For KSnAsS5, the band gap is 2.11 eV. SnS1.2Se0.8 exhibits a band gap of 1.71 eV. CdSnAs2 is a narrow-gap material. Its band gap is around 0.26 eV. Sn(IO3)4 is a wide-gap material with a band gap of 3.96 eV.